Praseodymium orthovanadate is a wide-gap material. Its band gap is about 3.06 eV.

PrPt₃Si is a metal, with no band gap.

Another example is Pr₃IrO₇, with a band gap of approximately 0.5 eV.

Praseodymium(III) oxide (Pr₂O₃) and praseodymium scandium oxide have band gaps of 3.8 and 4.74 eV, respectively.

PrOs₄P₁₂ is a metallic conductor, and has no band gap.